Sm₄GaSbS₉ exhibits a band gap of 2.23 eV.

Ba₂As₂S₅ is a semiconductor. Its band gap is about 2.02 eV.